The band gap is 1.98 eV for Ca₂CdP₂, 0 eV for V₃PN, 2.37 eV for Ag1.5Cu1.5PS4, 3.8 eV for BaTi(PO₄)₂, 1.6 eV for Mg₃P₂, 2.2 eV for CdSiP₂, 0.08 eV for CeRu₄P₁₂, 3.3 eV for Zn₃(PS₄)₂, 1.81 eV for TlBiP₂S₆ and 1.5 eV for BaFe₂(PO₄)₂.